Another example is ScV0.1P0.9O4, with a band gap of approximately 4.24 eV. The band gap in lithium metavanadate amounts to 3.1 eV. Vanadium diboride is a metal (E_g = 0 eV). Vanadium-gallium is a metallic conductor, and has no band gap. Going from GaV4Se8 to Mg3(VO4)2, the band gap rises from 0.17 eV to 3.85 eV. The valence and conduction bands of Ti0.875V0.125O2 are separated by 2.59 eV. With a band gap of 3.87 eV, trilithium vanadate (Li3VO4) is a wide-gap material. ScV0.4P0.6O4's band gap is about 3.61 eV. V5Al8 has no band gap: it is a metal.